Energy gap
- AgHgAsS3: 1.9 eV
- As0.41P0.59: 0.19 eV
- RbSnAsS5: 2.07 eV
- Ba2As2S4.8Se0.2: 1.92 eV
- In0.82Ga0.18As: 0.54 eV
- RbFe2As2: 0 eV
- AsOsZr: 0 eV
- cobalt arsenide (CoAs): 0 eV
- Ga2.25As0.75Se2.25: 1.7 eV
- cadmium tin arsenide (CdSnAs2): 0.26 eV